LuPd2Sn is a metallic conductor, and has no bandgap. Palladium diantimonide (PdSb2) is a metal ($E_g$ = 0 eV). SrPd2P2 is metallic, so its bandgap is 0 eV. TaPdTe5 has no bandgap: it is a metal. The accepted value for the bandgap of palladium diselenide (PdSe2) is 0.4 eV. LaAl3Pd2 has a bandgap of 0 eV. It is a metal. SrPd3O4 is a narrow-gap material with a bandgap of 0.22 eV. InPd is a metallic conductor, and has no bandgap. PdCoO2 is a metal ($E_g$ = 0 eV). Potassium tetrachloropalladate (K2PdCl4) is a semiconductor with a bandgap of around 1.83 eV.